In the laboratory, FePSe3 (R-3, powder, trigonal layered MPX3, hexagonal setting, 300 K) shows a unit cell of a = 6.26 Å, c = 19.8 Å. According to lab measurements, RbAuF4 (I4/mcm, powder) has a unit cell of a = 6.18 Å, c = 11.85 Å. According to lab measurements, Cs2RbYF6 (Fm-3m) has a unit cell of a = 9.625 Å, 22.29 Å³ per atom. In the laboratory, YSbPt (F-43m, polycrystal) shows a unit cell of a = 6.538 Å. According to lab measurements, H14C6N2O (P21/c, 299 K) has a unit cell of 8.85 Å³ per atom. In the laboratory, PrCdNi4 (F-43m) shows a unit cell of a = 7.129 Å. According to lab measurements, Sr2Mn3As2O2 (I4/mmm) has a unit cell of a = 4.16 Å. In the laboratory, CsYTe3O8 (R-3, 298 K) shows a unit cell of a = 7.377 Å, c = 28.933 Å, 17.48 Å³ per atom. According to lab measurements, Cr2P4Pb3O16 (P41212, 293 K) has a unit cell of a = 8.945 Å, c = 16.51 Å, 13.21 Å³ per atom. According to lab measurements, RbV3O8 (P21/m) has a unit cell of b = 8.442 Å. According to lab measurements, LiCuP3O9 (P-1) has a unit cell of 11.98 Å³ per atom. In the laboratory, TlCd(NO2)3 (R3, powder) shows a unit cell of a = 7.62 Å.